{"formula": "Ba(GaH)2 (P-3m1)", "source": "experimental", "unit cell": "a = 4.529 Å, c = 4.899 Å"}
{"formula": "Ag2Cu2O3 (I41/amd)", "source": "experimental", "unit cell": "a = 5.898 Å, c = 10.714 Å"}
{"formula": "InVO4 (Cmcm)", "source": "experimental", "unit cell": "a = 5.765 Å, b = 8.542 Å, c = 6.592 Å"}
{"formula": "C25H19O2 (P-1, 173 K)", "source": "experimental", "unit cell": "9.71 Å³ per atom"}
{"formula": "Ba3MgTa2O9 (Pm-3m)", "source": "experimental", "unit cell": "a = 4.088 Å"}
{"formula": "ErInPd2 (Fm-3m, powder)", "source": "experimental", "unit cell": "a = 6.686 Å"}
{"formula": "NdMn6Ge6 (P6/mmm, 30 K)", "source": "experimental", "unit cell": "a = 5.232 Å"}
{"formula": "Cs2LiNbS4 (P-1)", "source": "experimental", "unit cell": "a = 6.919 Å, b = 7.252 Å, c = 9.761 Å"}
{"formula": "MoC4O4F6 (P-1, 173 K)", "source": "experimental", "unit cell": "13.44 Å³ per atom"}
{"formula": "C11H4F3NO4S (P-1, 200 K)", "source": "experimental", "unit cell": "b = 7.052 Å"}
{"formula": "RbAgO (I4/mmm)", "source": "experimental", "unit cell": "a = 10.025 Å, c = 5.67 Å, 23.74 Å³ per atom"}
{"formula": "SmMn2Si2 (I4/mmm)", "source": "experimental", "unit cell": "c = 10.51 Å"}
{"formula": "TlV2I3O13 (Ima2, 293 K)", "source": "experimental", "unit cell": "a = 14.114 Å, b = 10.212 Å, c = 8.032 Å, 15.23 Å³ per atom"}
{"formula": "AlN (P63mc, ceramic, wurtzite)", "source": "experimental", "unit cell": "c = 4.982 Å"}
{"formula": "BaAu (Pnma)", "source": "experimental", "unit cell": "a = 8.331 Å, b = 4.931 Å, c = 6.393 Å, 32.83 Å³ per atom"}
{"formula": "C3H8O3N2 (P21/c, 150 K)", "source": "experimental", "unit cell": "8.22 Å³ per atom"}
{"formula": "EuAgSb (P63/mmc)", "source": "experimental", "unit cell": "a = 4.755 Å, c = 8.283 Å"}
{"formula": "CH6O2N5SF5 (P21/c, 293 K)", "source": "experimental", "unit cell": "10.59 Å³ per atom"}
{"formula": "Rb2TeBr6 (Fm-3m)", "source": "experimental", "unit cell": "a = 10.713 Å"}
{"formula": "TiAlAu (P63/mmc)", "source": "experimental", "unit cell": "a = 4.41 Å"}
{"formula": "CaAg2 (Imma)", "source": "experimental", "unit cell": "a = 4.68 Å, b = 7.26 Å, c = 8.14 Å, 23.05 Å³ per atom"}
{"formula": "K2PdCl4 (P4/mmm)", "source": "experimental", "unit cell": "a = 7.075 Å, c = 4.112 Å"}
{"formula": "C12H12N10NiO4S2 (P-1, 293 K)", "source": "experimental", "unit cell": "11.49 Å³ per atom"}
{"formula": "Tb3Pd6Sb5 (Pmmn, polycrystal)", "source": "experimental", "unit cell": "a = 4.399 Å, b = 13.288 Å"}